Rb3Ti3P5O20
Energy gap: 3.54 eV

Rb2Ag2GeSe4
Energy gap: 1.83 eV